Experimental results

SiO2 (P3221, along c, 298.15 K) | measured | linear thermal expansion coefficient 7.5 10⁻⁶/K
ZrSiO4 (I41/amd, powder, 298 K) | measured | linear thermal expansion coefficient 3.4 10⁻⁶/K
CaMoO4 (I41/a, powder, in the basal plane, 298 to 1273 K) | measured | linear thermal expansion coefficient 13.5 10⁻⁶/K
SrWO4 (I41/a, along c, 303.15 to 773.15 K) | measured | linear thermal expansion coefficient 18.78 10⁻⁶/K
NaBF4 (Cmcm, powder, 293 to 513 K) | measured | linear thermal expansion coefficient 84.3 10⁻⁶/K
BaAlBO3F2 (P-62c, along c, 303 to 1073 K) | measured | linear thermal expansion coefficient 48.1 10⁻⁶/K
UNiAl (P-62m, along c, 300 K) | measured | linear thermal expansion coefficient 5.5 10⁻⁶/K
SiO2 (P3121, in the basal plane, 293 K) | measured | linear thermal expansion coefficient 13.55 10⁻⁶/K
HgI (I4/mmm, in the basal plane, 300 to 450 K) | measured | linear thermal expansion coefficient 59.8 10⁻⁶/K
LiCl (Fm-3m, 295 K) | measured | linear thermal expansion coefficient 43.7 10⁻⁶/K
NaIO4 (I41/a, powder, along c, 273 K) | measured | linear thermal expansion coefficient 49.43 10⁻⁶/K
ThSiO4 (I41/amd, along c, 298 to 773 K) | measured | linear thermal expansion coefficient 5.3 10⁻⁶/K